Laboratory data

B6H7O6 (P21/c, 293 K) by measurement -> unit cell 7.51 Å³ per atom
C6H6CdCl2O7 (C2/c, 293 K) by measurement -> unit cell 11.47 Å³ per atom
MnCdTe2 (F-43m) by measurement -> unit cell a = 6.422 Å
BaB6 (Pm-3m) by measurement -> unit cell a = 4.268 Å, 11.11 Å³ per atom